BaZr0.9999Bi0.0001O3 is a wide-gap material. Its gap is 4.9 eV.

It takes 1.75 eV to lift an electron across the gap of CuBi₂O₄.